Take the gap of Cs2Hg6S7 to be 1.63 eV. Cs2InAgBr6's gap is 2.36 eV. Eg(CsPbBr0.3Cl2.7) = 2.86 eV. CsZnErTe3 is characterized by a gap of 2.12 eV. Another example is Cs3Bi1.2Sb0.8Br9, with a gap of around 2.47 eV. The accepted value for the gap of Cs2SnP2Se6 is about 2.06 eV.